| Material | Eg (eV) |
|---|---|
| GeSe | 1.16 |
| Sr3GeOSe4 | 3.52 |
| CsLaGeS4 | 3.6 |
| Pb0.97Ge0.03Se | 0.25 |